What is the band gap of TbO2? It is around 2.0 eV. Eg(Tm2O3) = 5.4 eV.